Some typical values of the gap are 2.5 eV for Pb4SCl6, 2.88 eV for CsPbBrCl2, 3.9 eV for SnCl2, 2.35 eV for BiSbYO4Cl, 2.63 eV for Hg3Te2Cl2, 1.75 eV for La3Se4Cl, 8.29 eV for RbCl, 2.53 eV for C16H24Cl4CuN2, 3.28 eV for Cs3Bi2Cl9 and 1.52 eV for CuHgSCl.